Q: What unit cell has been measured for Ba3AlAs3 (Cmce, 200 K)?
A: a = 19.854 Å.

Task: give the experimental result for N2H18NbSi2C6PCl6 (P21, 150 K).
Answer: unit cell 13.73 Å³ per atom

Q: What unit cell has been measured for K2Cr2AsHO10 (P32, 294 K)?
A: a = 7.696 Å, c = 14.617 Å, 15.62 Å³ per atom.

Task: give the experimental result for TlCr5Se8 (C2/m).
Answer: unit cell a = 18.699 Å, b = 3.594 Å, c = 8.942 Å

Task: give the experimental result for Sr2ZrTiO6 (Pm-3m).
Answer: unit cell a = 4.001 Å

Task: give the experimental result for Co1.25Cr0.75FeGe (Fm-3m, 295 K).
Answer: unit cell a = 5.765 Å

Task: give the experimental result for GdCu (Pm-3m, polycrystal, 295 K).
Answer: unit cell a = 3.518 Å

Task: give the experimental result for Sc0.91V0.09N0.83O0.15 (Fm-3m, in the basal plane).
Answer: unit cell a = 4.461 Å

Task: give the experimental result for YbSc3Al12 (Pm-3m).
Answer: unit cell a = 4.116 Å

Task: give the experimental result for C24H10F24N10Rh2 (P-1, 100 K).
Answer: unit cell a = 9.359 Å, b = 9.434 Å, c = 10.913 Å

Q: What unit cell has been measured for Dy3TaO7 (Cmcm, powder)?
A: a = 7.438 Å, b = 10.521 Å, c = 7.488 Å.

Task: give the experimental result for H6C4S2O3 (P21/c, 150 K).
Answer: unit cell 11.58 Å³ per atom

Q: What unit cell has been measured for HgO (P3221, powder)?
A: a = 3.577 Å, c = 8.681 Å.

Task: give the experimental result for C7H5IO3 (P-1, 120 K).
Answer: unit cell a = 4.829 Å, b = 12.178 Å, c = 14.653 Å

Q: What unit cell has been measured for Li0.67CoO2 (R-3m)?
A: a = 2.811 Å, c = 14.31 Å.

Task: give the experimental result for Pr3Co13B2 (P6/mmm).
Answer: unit cell c = 10.685 Å

Task: give the experimental result for BaFe0.5Ta0.5O3 (Pm-3m, ceramic, cubic perovskite).
Answer: unit cell a = 4.056 Å

Task: give the experimental result for Ni0.92Zn0.08 (Fm-3m).
Answer: unit cell a = 3.546 Å

Q: What unit cell has been measured for Bi2Te3 (R-3m, rhombohedral layered, hexagonal setting)?
A: a = 4.389 Å, c = 30.483 Å.

Task: give the experimental result for K2CeN6O18 (P21/c, 293 K).
Answer: unit cell 12.98 Å³ per atom

Q: What unit cell has been measured for Li4SnSe4O13 (P212121, 173 K)?
A: a = 12.84 Å, b = 12.93 Å, c = 13.274 Å, 25.04 Å³ per atom.

Task: give the experimental result for Sn4Pt (Ccce).
Answer: unit cell a = 6.426 Å, b = 11.381 Å, c = 6.397 Å, 23.39 Å³ per atom

Q: What unit cell has been measured for SrMg1.53In2.47 (I4/mmm, 293 K)?
A: a = 4.681 Å, c = 12.711 Å.

Q: What unit cell has been measured for FeSbO2F2 (C2/c, 293 K)?
A: 13.15 Å³ per atom.

Q: What unit cell has been measured for EuHg (Pm-3m)?
A: a = 3.88 Å, 29.21 Å³ per atom.

Q: What unit cell has been measured for ThAs (Fm-3m)?
A: a = 5.978 Å.

Q: What unit cell has been measured for Rh3Pb2Se2 (R-3m, 293 K)?
A: a = 5.721 Å.

Q: What unit cell has been measured for KTe2O6 (C2/m)?
A: 14.34 Å³ per atom.

Q: What unit cell has been measured for Sc0.88V0.12N0.86O0.13 (Fm-3m, film, in the basal plane)?
A: a = 4.454 Å.

Task: give the experimental result for LaFe1.9Ni0.1Si2 (I4/mmm).
Answer: unit cell a = 4.054 Å, c = 10.13 Å

Task: give the experimental result for PNF2 (Cmc21).
Answer: unit cell a = 8.69 Å, b = 5.38 Å, c = 4.86 Å, 14.20 Å³ per atom

Q: What unit cell has been measured for Sb2S3 (Pnma, powder, 300 K)?
A: a = 11.311 Å, b = 3.836 Å, c = 11.227 Å.